AgYSiS4 is characterized by a band gap of 3.18 eV. CaAl2Si2 is a metal, with no band gap.